## PbSe (Fm-3m, film): Temperature slope of the depth below the conduction-band edge of a deep level attributed most probably to Se vacancies, from the fit E = 130 + 0.32 T meV (positive means the level moves further below the edge on warming, per kelvin)
Lab-measured results
value: 0.32 meV/K